Another example is RbBe2BO3F2, with a bandgap of 8.18 eV.

RbZn4As3 exhibits a bandgap of 0.58 eV.

RbPb2Cl2Br3 (E_g = 3.62 eV) is a wide-gap material.

The bandgap is 4.84 eV in Rb3Na(MoO4)2, against 2.94 eV in RbPb2Br4I.

Another example is RbI, with a bandgap of 6.1 eV.

What is the bandgap of PuPd3? It has none, as it is a metal.

For PuAl2, the bandgap is zero.

Pu has no bandgap: it is a metal.

PuPt2 has no bandgap: it is a metal.